Some typical values of the bandgap are 0 eV for MoNiP, 0 eV for Mo3Re, 0 eV for MoB2, 0 eV for MoC0.5, 0 eV for TbMo6Se8, 1.6 eV for VMoO5, 0 eV for HoMo6Se8, 0 eV for OsMo, 0.15 eV for K0.3MoO3 and 2.2 eV for NiMoO4 (C2/m).